Some typical values of the gap are 0 eV for YS, 1.23 eV for KBiS2 (alloy), 2.91 eV for CsBaAsS4 and 0.54 eV for SnBi2S4.